For LaZn3P3, $E_g$ = 0.4 eV.

BaPtP is metallic, so its band gap is 0 eV.

The conduction band of FePS lies 0.25 eV above its valence band.

Li4P2S6 ($E_g$ = 3.74 eV) is a wide-gap material.